Ce2Ni3Si5 is a metal ($E_g$ = 0 eV). What is the bandgap of trichromium silicide? It has none, as it is a metal. CaAl2Si2 has no bandgap: it is a metal. Another example is Cu6Si6O24H12, with a bandgap of approximately 3.8 eV. For magnesium silicide, $E_g$ = 0.78 eV. Sr2SiS4 possesses a bandgap of 4.35 eV.